In the laboratory, SiC0.995N0.005 (F-43m, 3-layer polytype) shows a highest zone-centre phonon of 794 cm⁻¹. According to lab measurements, BaZrO3 (Pm-3m, ceramic, cubic perovskite) has a highest zone-centre phonon of 520 cm⁻¹. According to lab measurements, Ge3N4 (Fd-3m, polycrystal) has a highest zone-centre phonon of 854 cm⁻¹. In the laboratory, ZnFe4CoO8 (Fd-3m) shows a highest zone-centre phonon of 683 cm⁻¹. In the laboratory, C28H18N2O2 (P21/c, powder) shows a highest zone-centre phonon of 3380 cm⁻¹. According to lab measurements, K3NbO8 (I-42m, powder) has a highest zone-centre phonon of 840 cm⁻¹. According to lab measurements, Ga4Se3S (P63/mmc, 295 K) has a highest zone-centre phonon of 325 cm⁻¹. According to lab measurements, CuO (C2/c, film) has a highest zone-centre phonon of 631 cm⁻¹. According to lab measurements, ZnPS3 (C2/m, at room temperature, by Raman spectroscopy, on a single crystal) has a highest zone-centre phonon of 578 cm⁻¹. According to lab measurements, FeOOH (Pnma, powder, goethite (alpha)) has a highest zone-centre phonon of 3130 cm⁻¹. According to lab measurements, GaTe (P63/mmc, film) has a highest zone-centre phonon of 287 cm⁻¹. In the laboratory, Sb2WO6 (P-1, nanostructure, 295 K) shows a highest zone-centre phonon of 884 cm⁻¹.